Measured properties

compound	unit cell (measured)
(NH4)2SiF6 (Fm-3m, powder, 298 K)	a = 8.39 Å
CeRhAl4Si2 (P4/mmm, powder, tetragonal KCu4S3 type, 20 K)	a = 4.22 Å, c = 8.01 Å
KRu2P2 (I4/mmm, powder, 122-type tetragonal)	a = 4.02 Å, c = 12.36 Å
KMnP (P4/nmm, powder, 295 K)	c = 7.63 Å
ZnH9C5N3O3 (C2/c, 293 K)	10.0 Å³ per atom
NbSe2 (P63/mmc)	c = 12.54 Å
Cd2SiO4 (Fddd)	a = 6.01 Å
TbZn2 (Imma)	a = 4.48 Å, b = 7.12 Å, c = 7.58 Å, 20.1 Å³ per atom
Mn1.7Ga1.3O4 (Fd-3m, cubic spinel, 300 K)	a = 8.48 Å
YSb (Fm-3m)	a = 6.16 Å, 29.3 Å³ per atom
RbMgCO3F (P-62m, 293 K)	a = 9.02 Å, c = 3.94 Å, 13.2 Å³ per atom
SrP2 (P21/c)	a = 6.12 Å, b = 11.82 Å, c = 7.44 Å
KCeSiS4 (P21/m)	a = 6.49 Å, b = 6.56 Å, c = 8.64 Å
TbPO4 (Cmcm, powder, anhydrite-type orthorhombic, Bmmb setting)	a = 6.93 Å, b = 6.95 Å, c = 6.15 Å
SmScO3 (Pnma)	a = 5.76 Å, b = 7.97 Å, c = 5.53 Å
Ni(ReO4)2 (P-3m1, 295 K)	c = 6.14 Å
La2CoIrO6 (P21/c, powder, 295 K)	a = 5.58 Å, b = 5.68 Å
SrC8O6F4 (P21/c, 293 K)	14.3 Å³ per atom
Mg0.999Tm0.001MoO4 (C2/m)	a = 10.28 Å, b = 9.29 Å, c = 7.03 Å
LuOs2 (P63/mmc, powder, hexagonal Laves C14, MgZn2-type, 300 K)	a = 5.26 Å, c = 8.66 Å
C11H7 (P-1, 293 K)	11.0 Å³ per atom
Mg2As2O7 (C2/m)	a = 6.57 Å, b = 8.52 Å, c = 4.74 Å
C10H24N2NiO6 (C2, 293 K)	9.0 Å³ per atom
Mn7SiO12 (I41/acd)	a = 9.41 Å, c = 18.67 Å, 10.3 Å³ per atom